Some typical values of the band gap are 0 eV for YCo9Si4, 0 eV for Ca3Co4Sn13, 0 eV for Pd0.5Co0.5, 0 eV for BaCo2As2, 0 eV for CoGe2 and 0 eV for Co0.3333TiS2.